Experimental results

## SbO2 (C2/c)
Lab-measured results
unit cell: a = 12.057 Å, b = 4.835 Å, c = 5.384 Å

## TaMoS4 (R3m, 3-layer polytype)
Lab-measured results
unit cell: a = 3.246 Å, c = 18.077 Å

## Ga0.51In0.49P (F-43m)
Lab-measured results
unit cell: a = 5.654 Å

## Cs2PdCl4 (Cmcm)
Lab-measured results
unit cell: a = 10.529 Å, b = 10.31 Å, c = 9.46 Å, 36.68 Å³ per atom

## KPtF6 (R-3, 100 K)
Lab-measured results
unit cell: a = 7.41 Å

## LiAu3 (Pm-3m)
Lab-measured results
unit cell: a = 3.973 Å

## Zr2Al4C5 (R3m)
Lab-measured results
unit cell: a = 3.322 Å, c = 40.948 Å, 11.86 Å³ per atom

## SrZn13 (Fm-3c)
Lab-measured results
unit cell: a = 12.24 Å, 16.37 Å³ per atom

## Ag2H13C5I3N2 (P21/c, 293 K)
Lab-measured results
unit cell: 13.64 Å³ per atom

## KOs2O6 (Fd-3m)
Lab-measured results
unit cell: a = 10.086 Å, 14.25 Å³ per atom

## CsP(HO2)2 (P21/m, 200 K)
Lab-measured results
unit cell: a = 7.899 Å, b = 6.325 Å, c = 4.89 Å

## B11H10SI (P21/c, 150 K)
Lab-measured results
unit cell: 11.99 Å³ per atom

## BaZnF4 (Cmc21, powder, 10 K)
Lab-measured results
unit cell: a = 4.191 Å, b = 14.513 Å, c = 5.835 Å

## Ca4YB3O10 (Cm, powder, 295 K)
Lab-measured results
unit cell: a = 8.074 Å, b = 16.014 Å, c = 3.531 Å

## KTa0.86Nb0.14O3 (Pm-3m)
Lab-measured results
unit cell: a = 3.988 Å

## Ba4Pb3O10 (I4/mmm, powder)
Lab-measured results
unit cell: a = 4.287 Å, c = 30.217 Å

## ZnC2S2(OF)6 (R-3, powder)
Lab-measured results
unit cell: a = 4.979 Å, c = 31.317 Å

## LiCoPO4 (Pnma, 243 K)
Lab-measured results
unit cell: a = 10.202 Å, b = 5.918 Å, c = 4.709 Å, 10.15 Å³ per atom

## C18H18ClN3O4 (P1, 120 K)
Lab-measured results
unit cell: 9.96 Å³ per atom

## Li7P3S11 (P-1)
Lab-measured results
unit cell: 19.75 Å³ per atom

## NaH5SO4 (P21/c)
Lab-measured results
unit cell: 10.65 Å³ per atom

## Sm3RuO7 (Pna21, 150 K)
Lab-measured results
unit cell: a = 14.666 Å, b = 7.415 Å, c = 10.741 Å, 13.27 Å³ per atom

## AuSn4 (Ccce, 298 K)
Lab-measured results
unit cell: a = 6.516 Å

## CsLiSO4 (Pnma)
Lab-measured results
unit cell: a = 8.82 Å, b = 5.456 Å, c = 9.456 Å, 16.25 Å³ per atom